URhSi has a band gap of 0 eV. It is a metal. Uranium (U) is a metal, with no band gap. UIr2Si2 is a metal (E_g = 0 eV). UCoGa has no band gap: it is a metal. For URhGa, the band gap is zero. What is the band gap of uranium dodecaboride? It has none, as it is a metal.